gallium(III) telluride (Ga2Te3)
Band gap: 1.1 eV

Ga4Fe3
Band gap: 0 eV

Ni3Ga
Band gap: 0 eV

AgAl0.2Ga0.8O2
Band gap: 2.31 eV

AuGa2
Band gap: 0 eV

CuGa3Se5
Band gap: 1.82 eV